Nb2O5 is a wide-gap material with a bandgap of about 3.4 eV. For Rb7NbAs4, the bandgap is around 1.8 eV. The accepted value for the bandgap of NbI5 is 1.0 eV. Nb2N has no bandgap: it is a metal. For Cu3NbS3.4Se0.6, the bandgap is 2.44 eV. Nb3Au is a metal (E_g = 0 eV). For ScNbO4, E_g = 4.8 eV. The valence and conduction bands of Nb3O7F are separated by approximately 3.39 eV. BaNb2O6 is a wide-gap material. Its bandgap is 3.77 eV. For LiNb3O8, E_g = 3.71 eV.